The band gap of YbFe4Sb12 is 0 eV, as it is metallic.

With a band gap of 1.35 eV, ytterbium manganite is a semiconductor.